Energy gap
- La2Mo3O12: 3.6 eV
- Pb2MoO5: 4.25 eV
- Pr2TeO6: 3.7 eV
- LiNb0.75Ta0.25O3: 4.1 eV
- Bi2W2O9: 3.0 eV
- CuYO2: 3.5 eV
- Y2Ta2O5N2: 2.2 eV
- Pr2Ru2O7: 0.25 eV
- LiGaO2: 5.6 eV
- Al0.2Ga1.8O3: 4.79 eV